compound & method & value [A3/atom] \\
\hline
NiSi (Pmmn, polycrystal, 295 K): Volume per atom of Pmmn NiSi under 9.8 GPa of hydrostatic pressure at room temperature, down from 11.626 A3 at zero pressure & experiment & 11.039 \\